KClO3 is an insulator with a gap of 8.0 eV.

Take the gap of SnCl2 to be 3.9 eV.